The band-gap energy is 1.66 eV for Tl0.9In0.9Sn0.1Se2 and 0.25 eV for SrIr4In2Ge4.